Ga2GeSnSe6 has a 1.98 eV forbidden gap.

SnS1.76Se0.24 is characterized by a forbidden gap of 1.95 eV.

Bi2Pd(SeO3)4 has a 2.06 eV forbidden gap.

Another example is RhSeCl, with a forbidden gap of around 1.4 eV.